Bandgap
- BaFe2Al9: 0 eV
- calcium thioaluminate: 4.63 eV
- trititanium aluminide: 0 eV
- AlMo3: 0 eV
- tristrontium aluminate (Sr3Al2O6): 6.3 eV
- AlFe: 0 eV